Measured properties

formula & method & magnetic order \\
\hline
LiCrSi2O6 (P21/c, monoclinic clinopyroxene) & experiment & antiferromagnetic \\
LaCrO3 (Pnma, powder, orthorhombic perovskite) & experiment & antiferromagnetic \\
Al12Ru4Tb3 (P63/mmc, of the Tb moments, for Tb) & experiment & antiferromagnetic \\
PbCu(SO4)(OH)2 (P21/m, a spin spiral, by neutron diffraction, at low temperature) & experiment & antiferromagnetic \\
PrCuSb2 (P4/nmm, down to 1.8 K, by magnetic susceptibility and magnetisation, on a single crystal) & experiment & antiferromagnetic \\
Cu3Sb4U3 (I-43d, at low temperature) & experiment & ferromagnetic \\
Pb2VO(PO4)2 (P21/c, monoclinic layered vanadophosphate, 1.5 K) & experiment & antiferromagnetic \\
CePd2Ge2 (I4/mmm, ThCr2Si2-type tetragonal) & experiment & antiferromagnetic \\
CeNi4Mn (F-43m, powder, cubic MgCu4Sn-type, 17 K) & experiment & ferromagnetic \\
Fe2B (I4/mcm, down to 2 K, by magnetometry, on a single crystal) & experiment & ferromagnetic \\
LaFePO (P4/nmm, down to 1.8 K, by neutron diffraction and magnetisation, on a polycrystal) & experiment & none \\
EuPtAs (I41md, down to 2 K, by magnetic susceptibility and magnetisation, on a single crystal) & experiment & antiferromagnetic \\